Some typical values of the band gap are 0.16 eV for Cd0.2595Hg0.7405Te, 0 eV for Hg3NbF6, 3.27 eV for CdHgC4(SN)4, 2.2 eV for mercury monoxide, 2.53 eV for Hg4BiSe2Cl5 and 1.95 eV for mercury gallium selenide (HgGa2Se4).